Measured properties

AlN (P63mc) | measured | piezoelectric coefficient d33 5.1 pC/N